| Material | $E_g$ (eV) |
|---|---|
| FeSe₂ | 0.9 |
| ZnCu1.6Ag0.4SnSe4 | 0.95 |
| La₄Se₃O₄ | 1.89 |
| Nb₃Se₄ | 0 |
| Cu2CdGeS0.8Se3.2 | 1.45 |
| K2Mg0.5Zn2.5Se4 | 3.06 |
| Tl₂Mo₆Se₆ | 0 |
| AgGaSnSe₄ | 1.7 |
| Li₂ZnSnSe₄ | 2.0 |
| Pb₇Bi₄Se₁₃ | 0.29 |